For Ta3Pt, the band gap is zero.

TaTe2 has no band gap: it is a metal.

The band gap of CaTaO2N is 2.4 eV.

La3TaO7 is a wide-gap material whose band gap is 4.6 eV.

SmTaO4 exhibits a band gap of around 3.68 eV.

Rb6Ta4S25 possesses a band gap of around 2.35 eV.